Table 7. Bandgap of some solids
Material	$E_g$ (eV)
potassium hexaiodoplatinate(IV)	1.36
KZrCuS₃	1.4
potassium chloride	8.5
KBiS₂ (alloy)	1.23
K₃Sb (α)	1.1
K₃AgSn₃Se₈	1.8
potassium trivanadate (KV₃O₈)	1.91
K₂Ce(PO₄)₂	2.46
K₃Rb₃Zn₄Sn₃Se₁₃	2.6
KTaN₂	2.5